B4NdRh4 is a metal (Eg = 0 eV).

Ba2Cd(BO2)6 possesses a gap of 4.59 eV.

YB2 is a metallic conductor, and has no gap.

Bi2ZnOB2O6 (Eg = 3.03 eV) is a wide-gap material.